| composition | work function [eV], experimental |
|---|---|
| CuSbS2 (Pnma, film, chalcostibite) | 4.73 |
| Cu(BiO2)2 (P4/ncc, film) | 5.79 |
| Nb2SiTe4 (P21/c, monoclinic layered) | 4.36 |
| TiC0.96 (Fm-3m, (310) face) | 3.7 |
| CsPbBr3 (Pnma, surface, perovskite) | 3.6 |
| WS2 (P63/mmc, monolayer, 2H monolayer) | 4.95 |
| TiO2 (I41/amd, (101) face) | 5.23 |
| SnS2 (P-3m1) | 4.81 |
| Ga2O3 (C2/m, doped, (010) face, monoclinic beta) | 3.34 |
| Sb2Te3 (R-3m, (0001) face) | 5 |
| Dy (P63/mmc, polycrystal) | 3.25 |
| Fe (Im-3m, (001) face) | 4.67 |